| Material | Energy gap (eV) |
|---|---|
| LiBa2GaS4 | 3.54 |
| LiYF4 | 10.3 |
| Li3SrMnN3 | 1.11 |
| LiNb0.11Ta0.89O3 | 4.01 |